Laboratory data

Experiment gives TlCu1.73Fe0.27Se2 (I4/mmm, ThCr2Si2-type body-centred tetragonal, for Fe, 0 K) an ordered moment of 0.97 μB.

Experiment gives CrRhAs (P-62m, powder, for Cr, 3.5 K) an ordered moment of 2.21 μB.